For LaORuP, the band gap is zero.

Cs₆Sn₂Se₄(PSe₅)₂ is known to have a band gap of 2.09 eV.

For Eu₃In₂P₄, Eg = 0.5 eV.

KB₃P₂S₁₀ is known to have a band gap of 3.49 eV.

Thorium monophosphide has a band gap of 0 eV. It is a metal.

For magnesium phosphide, Eg = 1.6 eV.